| composition | unit cell, measured |
|---|---|
| NiH6C2N2O4 (C2/c, 293 K) | 10.17 Å³ per atom |
| Fe0.99Te0.67Se0.33 (P4/nmm) | a = 3.802 Å |
| KRu2P2 (I4/mmm, powder, 122-type tetragonal) | a = 4.016 Å, c = 12.356 Å |
| Sc0.93V0.07N0.87O0.10 (Fm-3m, film, along c) | a = 4.512 Å |
| Y0.95Eu0.05NbO4 (C2/c) | b = 10.964 Å |
| BaCaFe4O8 (P-31m) | a = 5.407 Å, c = 7.703 Å, 13.93 Å³ per atom |
| LuPO4 (I41/amd) | a = 6.792 Å, c = 5.954 Å |
| Cu3C4N20H12 (P-1, 296 K) | 11.12 Å³ per atom |
| Ti4Fe (Im-3m) | a = 3.162 Å |
| Ag6Ge2O7 (P21) | a = 5.371 Å, b = 9.983 Å, c = 16.225 Å |
| YGa2 (P6/mmm) | a = 4.211 Å, c = 4.112 Å, 21.05 Å³ per atom |
| Na3NpO4 (Fmmm, powder, 295 K) | b = 9.629 Å |
| NaBiO3 (R-3) | a = 5.567 Å, c = 15.989 Å, 14.31 Å³ per atom |
| Ca0.6Sr0.4TiGeO5 (P21/c, 298 K) | c = 7.176 Å |
| RbNb2PS10 (Pc, 293 K) | 23.65 Å³ per atom |
| Ba2Cr7O14 (R-3m) | a = 5.652 Å, c = 27.77 Å, 11.13 Å³ per atom |
| WO3 (P63/mcm, powder) | a = 7.324 Å, c = 7.663 Å |
| Ta2CrO6 (P42/mnm) | a = 4.745 Å, c = 9.305 Å, 11.64 Å³ per atom |
| KSnAs (P63mc) | a = 4.102 Å, c = 12.816 Å, 31.13 Å³ per atom |
| NaYbSe2 (R-3m, 298 K) | a = 4.057 Å, c = 20.772 Å, 24.67 Å³ per atom |
| Cr2WO6 (P42/mnm, powder, 4 K) | a = 4.583 Å, c = 8.853 Å |
| H7C6NO2 (P21/c, 293 K) | 9.22 Å³ per atom |
| Ti0.667Nb0.667Ta0.667AlC (P63/mmc, 211 MAX phase, hexagonal) | a = 3.078 Å, c = 13.843 Å |
| RbLiH4S2N2O6 (P-1) | 12.10 Å³ per atom |
| Nd1.8La0.2Zr2O7 (Fd-3m, pyrochlore, 300 K) | a = 10.69 Å |
| Ca0.6La0.4Ti0.6Fe0.4O3 (Pnma) | a = 5.49 Å, b = 7.734 Å, c = 5.46 Å |
| NiSb (P63/mmc) | a = 3.94 Å, c = 5.14 Å, 17.28 Å³ per atom |
| Ca2CrTaO6 (P21/c, powder, 295 K) | a = 5.425 Å, b = 5.498 Å |
| HoRhIn (P-62m) | a = 7.472 Å, c = 3.857 Å |
| NaAlTi3O8 (C2/m, powder, monoclinic tunnel structure, Al/Ti disordered on 4i) | a = 12.1 Å, b = 3.77 Å, c = 6.4 Å |
| SrMo6S8 (R-3) | a = 9.204 Å, c = 11.539 Å, 18.81 Å³ per atom |
| P2Pb3O8 (C2/c, 298 K) | 13.90 Å³ per atom |